Some typical values of the energy gap are 0.34 eV for Ru2Ge3 (high-temperature), 3.63 eV for SrZnGeS4, 0 eV for YbCu2Ge2, 0 eV for HfGe2, 1.99 eV for CsTaGeS5 and 0 eV for CeNi2Ge2.